When YMn2.06Zn12.23Al7.71 (Fd-3m, doped, cubic CeCr2Al20-type, 300 K) is measured, the unit cell is a = 14.181 Å. When Co2As2O7 (P-1, 295 K) is measured, the unit cell is 11.81 Å³ per atom. When TiTe2 (P-3m1) is measured, the unit cell is a = 3.767 Å, c = 6.492 Å. When GdNiSn (Pnma, polycrystal) is measured, the unit cell is c = 7.677 Å. When LaSi4Ni9 (I4/mcm) is measured, the unit cell is a = 7.872 Å, c = 11.481 Å, 12.71 Å³ per atom. When Sr2TaN3 (C2/c) is measured, the unit cell is 17.68 Å³ per atom. When Fe2SiO4 (Pnma, 293 K) is measured, the unit cell is a = 10.471 Å, b = 6.086 Å, c = 4.818 Å, 10.97 Å³ per atom. Researchers measured Na4Cd2Si3O10 (C2/c) and found that its unit cell is 12.69 Å³ per atom. Researchers measured Ge1.3Sn0.7Sb2Te5 (P-3m1, 9P layered trigonal) and found that its unit cell is a = 4.258 Å, c = 17.366 Å. When ScRuAl (P63/mmc) is measured, the unit cell is c = 8.391 Å. Researchers measured La2MnCoO6 (P21/c, powder, 295 K) and found that its unit cell is b = 5.483 Å. When BaFe2P2 (I4/mmm) is measured, the unit cell is a = 3.844 Å.